The energy gap is 3.34 eV for Pb2TiOF(SeO3)2Cl, 2.36 eV for CsPbBr2.7Cl0.3, 0.31 eV for PbTe0.6Se0.35S0.05, 0 eV for PbTaSe2, 2.37 eV for PbGa2GeS6, 2.57 eV for PbGeS3, 1.05 eV for PbSnS3, 0 eV for AuPb3, 2.8 eV for SnPbO3 and 2.51 eV for Li2PbSiS4.